The valence and conduction bands of Li2PbSiS4 are separated by 2.51 eV.

PrMo6S8 has an energy gap of 0 eV. It is a metal.

NbMo6S8 has an energy gap of 0 eV. It is a metal.

The accepted value for the energy gap of Na2CuSbS3 is 1.8 eV.